Gap
- PrFe4P12: 0 eV
- TaFeSb: 0.53 eV
- Fe1.4Ga0.6O3: 2.46 eV
- PbFe2Te4: 0.55 eV